- Nb2SnC (P63/mmc, powder): unit cell (lab-measured) a = 3.24 Å
- CaTi4Cu3O12 (Im-3): unit cell (lab-measured) a = 7.4 Å, 10.1 Å³ per atom
- H14PtC6N2Cl2O2 (Pc, 100 K): unit cell (lab-measured) 10.5 Å³ per atom
- Sr2VO4 (I4/mmm, powder, 305 K): unit cell (lab-measured) a = 3.84 Å, c = 12.55 Å
- Mn2SiO4 (Pnma): unit cell (lab-measured) a = 10.6 Å, b = 6.26 Å, c = 4.9 Å, 11.6 Å³ per atom
- Zr4Ru2N (Fd-3m, powder): unit cell (lab-measured) a = 12.3 Å
- Sr3CdIrO6 (R-3c, powder): unit cell (lab-measured) c = 11.6 Å
- Zr6Fe16Si7 (Fm-3m, polycrystal): unit cell (lab-measured) a = 11.53 Å
- CaTiO3 (Pnma): unit cell (lab-measured) a = 5.44 Å, b = 7.64 Å, c = 5.38 Å, 11.2 Å³ per atom
- CaClF (P4/nmm): unit cell (lab-measured) a = 3.89 Å, c = 6.81 Å
- CsMnGa2P3H4O14 (C2/c, 296 K): unit cell (lab-measured) 11.8 Å³ per atom
- GdMn12 (I4/mmm): unit cell (lab-measured) a = 8.62 Å, c = 4.78 Å, 13.7 Å³ per atom
- LuMg (Pm-3m): unit cell (lab-measured) a = 3.73 Å, 25.9 Å³ per atom
- U2SbN2 (I4/mmm): unit cell (lab-measured) a = 3.89 Å, c = 12.32 Å, 18.7 Å³ per atom
- Ti3Ir (Pm-3n, polycrystal, 295 K): unit cell (lab-measured) a = 5.01 Å
- Ca3H32C4P2O26 (P-1, 150 K): unit cell (lab-measured) 8.9 Å³ per atom
- MnFe2Sb2(PO4)6 (R-3, powder, 295 K): unit cell (lab-measured) a = 8.38 Å, c = 21.6 Å
- K7NbAs4 (Pmn21): unit cell (lab-measured) a = 10.19 Å, b = 9.16 Å, c = 8.31 Å, 32.3 Å³ per atom
- ZnGa2Se4 (I-42m): unit cell (lab-measured) a = 5.51 Å, c = 10.96 Å
- Zn0.2Cu0.8CrFeO4 (Fd-3m): unit cell (lab-measured) a = 8.38 Å
- MnAlF5 (Ama2): unit cell (lab-measured) a = 9.54 Å, b = 9.85 Å, c = 3.58 Å, 12.0 Å³ per atom
- Cs2KBiCl6 (Fm-3m, powder): unit cell (lab-measured) a = 11.09 Å
- CoReB (Pnma): unit cell (lab-measured) a = 5.65 Å, b = 3.22 Å, c = 6.55 Å, 9.9 Å³ per atom
- KCuWS4 (P4/nbm): unit cell (lab-measured) a = 8.49 Å, c = 5.49 Å